For CuGa0.25In0.75Se2, the band gap is around 1.13 eV. The valence and conduction bands of Cu2GeSe3 are separated by 0.78 eV. Another example is Cs3Cu2I5, with a band gap of about 3.8 eV. BaScCuS3's band gap is 2.06 eV.